Bismuth telluride chloride is known to have a band gap of 0.7 eV.

Another example is bismuth titanate, with a band gap of around 3.1 eV.

Cu3BiS3 exhibits a band gap of 1.2 eV.

Bismuth dioxide is known to have a band gap of about 2.0 eV.

The accepted value for the band gap of Ba2BiInSe5 is around 1.4 eV.

Bi4O5I2 has a band gap of 2.18 eV.

How wide is the band gap in Cs3Bi2I6Cl3? It's around 2.07 eV.

The conduction band of bismuth(I) bromide (BiBr) lies about 0.22 eV above its valence band.

Bismuthyl bromide (BiOBr) possesses a band gap of around 2.75 eV.

The conduction band of Sr3BiN lies 0.89 eV above its valence band.